Laboratory data

According to lab measurements, AgC4O3NH8S2 (P21/c, 296 K) has a unit cell of 11.59 Å³ per atom.
In the laboratory, BaFe2As2 (I4/mmm, 293 K) shows a unit cell of a = 3.961 Å, c = 13.02 Å, 20.43 Å³ per atom.
According to lab measurements, H8C6NClO3 (P21/c, 298 K) has a unit cell of 10.65 Å³ per atom.
In the laboratory, GaSb (F-43m, zincblende, 300 K) shows a unit cell of a = 6.096 Å.
According to lab measurements, La3PbI3 (I4132, 293 K) has a unit cell of a = 12.811 Å, 37.55 Å³ per atom.
According to lab measurements, Zr0.986Hf0.014S1.51Se0.49 (P-3m1) has a unit cell of c = 5.963 Å.
In the laboratory, SrI2 (Pnma) shows a unit cell of a = 12.328 Å, b = 4.92 Å, c = 8.384 Å, 42.38 Å³ per atom.
In the laboratory, UB2Ru3 (P6/mmm) shows a unit cell of a = 5.476 Å, c = 2.96 Å, 12.81 Å³ per atom.
In the laboratory, ScRhGe (Pnma) shows a unit cell of a = 6.497 Å, b = 4.112 Å, c = 7.385 Å.
In the laboratory, Tb2Ni2In (Cmmm, powder, orthorhombic Mn2AlB2-type, 1.55 K) shows a unit cell of a = 3.91 Å, b = 14.125 Å, c = 3.692 Å.
According to lab measurements, CaPH5O6 (Cc, 350 K) has a unit cell of 9.51 Å³ per atom.
According to lab measurements, RbPrSe2 (R-3m, 153 K) has a unit cell of a = 4.352 Å, c = 23.655 Å, 32.34 Å³ per atom.